GeTe is a semiconductor. Its band gap is around 0.7 eV. SrHgGeSe₄ is known to have a band gap of 2.42 eV. What is the band gap of Ge₁₀Lu₅Rh₄? It has none, as it is a metal. The band gap in Pb0.6Ge0.4Se amounts to approximately 0.4 eV. Ca₃Al₂Ge₃O₁₂ exhibits a band gap of 6.0 eV. Ge₈Sb₂Te₁₁ has a band gap of 0.58 eV.